Another example is Fe₂Mo₃O₈, with a band gap of approximately 1.0 eV. FeSn is metallic, so its band gap is 0 eV.